| Crystal | Band gap (eV) |
|---|---|
| Na4MgSi2Se6 | 2.85 |
| YMg2Cu9 | 0 |
| MgSrSnSe4 | 1.8 |
| magnesium tin nitride (MgSnN2) | 2.3 |
| MgTi(NiSb)2 | 0.22 |
| Mg2In | 0 |